La0.92Bi1.08S3
Forbidden gap: 0.98 eV

LaPd₂Ge₂
Forbidden gap: 0 eV

LaMg₃
Forbidden gap: 0 eV

LaFe₄Sb₁₂
Forbidden gap: 0 eV